The gap is 2.87 eV for C5H6ClN3O2, 6.97 eV for Ba2Ca(BO2)6, 4.06 eV for Li2ZrTeO6 and 5.4 eV for thulium oxide.